Task: give the experimental result for CeZnSbO (P4/nmm, powder, 293 K).
Answer: unit cell a = 4.198 Å, c = 9.474 Å

Q: What unit cell has been measured for CaAl2Ga2 (I4/mmm)?
A: a = 4.278 Å, c = 11.015 Å, 20.16 Å³ per atom.

Task: give the experimental result for PbS0.23Se0.77 (Fm-3m).
Answer: unit cell a = 6.081 Å

Q: What unit cell has been measured for Tm2Ge2O7 (P41212)?
A: a = 6.764 Å.

Q: What unit cell has been measured for LuFe2O4 (R-3m, rhombohedral layered, hexagonal setting, 300 K)?
A: a = 3.44 Å, c = 25.3 Å.

Task: give the experimental result for Y2PtGe3 (P6/mmm).
Answer: unit cell a = 4.196 Å, c = 3.994 Å

Q: What unit cell has been measured for CeAl2Pd5 (I4/mmm)?
A: a = 4.168 Å.

Q: What unit cell has been measured for Cs2HfI6 (Fm-3m)?
A: a = 11.609 Å, 43.46 Å³ per atom.

Task: give the experimental result for MoAs2 (C2).
Answer: unit cell 16.77 Å³ per atom

Q: What unit cell has been measured for ZrCu5 (F-43m)?
A: a = 6.87 Å.

Task: give the experimental result for La2MgCu2 (P4/mbm).
Answer: unit cell a = 7.921 Å, c = 3.963 Å

Task: give the experimental result for MgH2SO5 (C2/c, 113 K).
Answer: unit cell 9.84 Å³ per atom

Q: What unit cell has been measured for HgH4C4(NCl)2 (Imma)?
A: a = 7.458 Å, b = 7.167 Å, c = 13.136 Å.

Task: give the experimental result for DyPbAu (F-43m).
Answer: unit cell a = 6.728 Å, 25.38 Å³ per atom

Task: give the experimental result for SmCoGa4 (Cmcm).
Answer: unit cell a = 4.125 Å, b = 15.608 Å, c = 6.456 Å

Task: give the experimental result for Rb2AgSbS4 (P21/c).
Answer: unit cell b = 10.857 Å